Table 5. Gap of some solids
Material	Eg (eV)
dilithium tungstate (Li₂WO₄)	4.1
La₃WO₆Cl₃	3.84